$E_g$(Ag6PS5Br) = 1.95 eV. AgLa3GeS7 exhibits a band gap of 2.5 eV. The conduction band of CsAgCdS2 lies 2.42 eV above its valence band. The accepted value for the band gap of CdAg2(PS3)2 is 2.49 eV.